SrGa2O4 (E_g = 4.7 eV) is a wide-gap material.

How wide is the energy gap in Sr2CaTeO6? It's 3.75 eV.

The accepted value for the energy gap of Sr(SbO3)2 is approximately 5.0 eV.

The valence and conduction bands of SrCuO2 are separated by approximately 1.42 eV.

For Sr(RuO3)2, E_g = 0.4 eV.

Going from SrEr2S4 to SrGe2O3S2, the energy gap rises from 3.54 eV to 3.73 eV.

SrBi2O6 is a semiconductor whose energy gap is 1.93 eV.

For Ag2SrSiS4, E_g = 2.08 eV.

The energy gap in Sr3SbN amounts to around 1.15 eV.